| Crystal | Bandgap (eV) |
|---|---|
| MnFeCoGe | 0 |
| GeFe2O4 | 2.3 |